The forbidden gap is 0 eV for TaGe2 and 4.65 eV for Li3TaO4.